[experimental] LaB6 (Pm-3m, (110) face, 1600 K): Effective thermionic work function (Richardson constant fixed at 120 A/cm2 K2) of the (110) face of a thick crystal with B/La = 5.74, at 1600-1700 K: value = 2.75 eV
[experimental] BN (R3m, film): Photon energy of the zero-phonon emission line that carbon impurities introduce inside the band gap of rhombohedral BN. It is assigned to an internal transition of the substitutional carbon dimer (C on neighbouring B and N sites), not to a lone C on an N site, and is not the host's gap; carbon content not given: value = 4.143 eV
[experimental] CsBr (Pm-3m): Barrier to thermal migration of the neutral Br interstitial (H centre), estimated from a pulsed radiolysis experiment: value = 0.035 eV
[experimental] In2O3 (Ia-3, film): Dipole-allowed optical absorption onset (above the forbidden fundamental gap) of a 35 nm (111) film under biaxial tension, about +1.3% in plane and -1.3% along [111] (positive is tensile); a nearly relaxed 420 nm film gives 3.56 eV: value = 3.48 eV
[experimental] AlSb (F-43m): Bowing parameter b of the direct band gap of Al(1-x)In(x)Sb, from layers with In fraction x = 0.48 to 1; positive means the gap lies b·x(1-x) below the straight line between AlSb and InSb: value = 0.32 eV
[experimental] KCl (Fm-3m): Migration enthalpy (barrier for one jump) of the K vacancy in KCl: value = 0.709 eV
[experimental] GaN (P63mc, film): Room-temperature band-edge luminescence peak of Si-doped GaN at an electron concentration in the mid 1e18 cm-3 range, down from 3.435 eV in the low 1e17 cm-3 range. With more Si the peak moves back up through band filling: value = 3.395 eV
[experimental] BaZrO3 (Pm-3m, film): Effective activation energy of in-plane proton conduction in 20% Y-doped BaZrO3 under about 0.3% compressive biaxial (001) strain (strain -0.3%, tensile positive); higher than the 0.44 eV of relaxed films: value = 0.47 eV
[experimental] GaSe (R3m): Height above the valence-band top of the deeper of two acceptor levels in Li-doped p-type GaSe (0.02 to 0.21 at.% Li; Li site not stated); it coincides with the radiative centre whose emission grows with Li content: value = 0.08 eV
[experimental] GaAs (F-43m, film): Allowed direct gap (valence-band top to the Gamma-derived conduction state, above the minimum gap) of the (GaAs)3/(AlAs)3 (001) superlattice (n = 3): value = 2.18 eV
[experimental] ZnSe (F-43m): Depth below the conduction band edge (positive means below) of the second donor level (+/2+) of an isolated Zn interstitial in ZnSe on the tetrahedral site surrounded by four Se atoms; approximate, estimated from measured hyperfine interactions: value = 1 eV
[experimental] W (Im-3m): Formation enthalpy of a single W vacancy in bcc tungsten (positive: energy cost of creating one vacancy), from equilibrium data between 300 and 3633 K, ±0.39 eV: value = 3.76 eV
[experimental] BN (F-43m, powder, 86 K): Photon energy of the BN1 in-gap emission line of cubic BN, tentatively the zero-phonon line of a nitrogen interstitial; the authors favour instead reading it as a phonon replica of a 3.573 eV line possibly due to boron interstitials. An optical transition energy, not a level measured from a band edge: value = 3.293 eV
[experimental] AgCl (Fm-3m): Formation enthalpy of one cation Frenkel pair (a silver vacancy plus a silver interstitial) in AgCl, estimated by extrapolation from high-temperature measurements; positive means it costs energy to form: value = 1.4 eV
[experimental] ZrS2 (P-3m1, 1T, 300 K): Gamma exciton transition, bowing in the variable x/2: value = 0.35 eV
[experimental] Cu4O3 (I41/amd, film): Ionisation energy of the native acceptor in undoped p-type Cu4O3 (level above the valence-band top), from the thermal activation of holes. The measurement doesn't identify the defect; the quoting paper's calculations attribute the p-type conduction to Cu vacancies on the Cu+ site: value = 0.12 eV